KTbSe4 is known to have a forbidden gap of about 1.65 eV. For rubidium lanthanum tantalate, $E_g$ = 3.88 eV. K7TaAs4 possesses a forbidden gap of around 1.8 eV. The conduction band of La3TaO7 lies 4.6 eV above its valence band. SbTaO4 possesses a forbidden gap of 3.7 eV. CrTa3S6 is a metal ($E_g$ = 0 eV). Take the forbidden gap of Sr5Ta4O15 to be around 4.75 eV. TaGeSi has a forbidden gap of 0 eV. It is a metal. Copper tantalum nitride (CuTaN2) exhibits a forbidden gap of approximately 1.5 eV. Tantalum diboride (TaB2) is a metal ($E_g$ = 0 eV).